Reported measurements

- SnO2 (P42/mnm, 298.15 K): heat capacity (experimental) 55 J/(mol K)
- VCl3 (R-3, 298.15 K): heat capacity (experimental) 93 J/(mol K)